Some typical values of the band gap are 0 eV for niobium tin carbide (Nb2SnC), 5.0 eV for naphthalene, 0 eV for Cr23C6, 5.47 eV for C (diamond), 4.24 eV for C16H22Cl6F2N2Sn and 2.28 eV for CuH3C4IN.